The energy gap of Cd3As1.32P0.68 is approximately 0.23 eV.

Tl3PS4 exhibits an energy gap of 2.2 eV.

ZnSnP14 has an energy gap of 1.6 eV.

The valence and conduction bands of As0.19P0.81 are separated by about 0.2 eV.

FeP4 ($E_g$ = 0.32 eV) is a narrow-gap material.

It takes about 0.17 eV to lift an electron across the energy gap of As0.72P0.28.

Rb2MnP2Se6 and Rb3Ti3P5O20 have energy gaps of 2.41 and 3.54 eV, respectively.

EuFe2P2 has an energy gap of 0 eV. It is a metal.

With an energy gap of approximately 1.58 eV, CaCd2P2 is a semiconductor.